K₄Nb₆O₁₇ possesses a forbidden gap of about 3.3 eV.

The conduction band of Sr₂Nb₂O₇ lies 3.9 eV above its valence band.

NbPS is a metal (E_g = 0 eV).

The forbidden gap of Nb₂AlC is 0 eV, as it is metallic.

NbC has a forbidden gap of 0 eV. It is a metal.

Nb₅GaSn₂ has a forbidden gap of 0 eV. It is a metal.

The valence and conduction bands of SmNbO₄ are separated by 4.95 eV.

OsNb₃ has a forbidden gap of 0 eV. It is a metal.

For Nb₅Sb₄, the forbidden gap is zero.

Pb₃Nb₄O₁₃ is characterized by a forbidden gap of about 2.95 eV.